Reported measurements

compound	electron mass (lab-measured) [mₑ]
Ge (Fd-3m, transverse)	0.081